Band gap
- Zn3As2: 0.93 eV
- GaP0.5As0.5: 2.03 eV
- SrNi5As3: 0 eV
- OsAsS: 1.3 eV
- As: 0.3 eV
- LuAu: 0 eV